In the laboratory, Re3Ge7 (Cmcm, ceramic, orthorhombic Re3Ge7 type, calorimetric) shows a Debye temperature of 402 K.

In the laboratory, Sc (P63/mmc, elastic) shows a Debye temperature of 355 K.

According to lab measurements, MgAg0.97Sb (I-4c2, 98% dense, elastic) has a Debye temperature of 194 K.

According to lab measurements, Al6Ru (Cmcm, polycrystal, calorimetric) has a Debye temperature of 458 K.

In the laboratory, NaOsO3 (Pnma, from the low-temperature heat capacity, on a compressed powder) shows a Debye temperature of 462 K.

In the laboratory, Cr2Si2Te6 (R-3, trigonal layered van der Waals, calorimetric) shows a Debye temperature of 254 K.

According to lab measurements, ZnFe2O4 (Fd-3m, elastic) has a Debye temperature of 519 K.

According to lab measurements, NbRuB (Pmma, from the low-temperature heat capacity) has a Debye temperature of 468 K.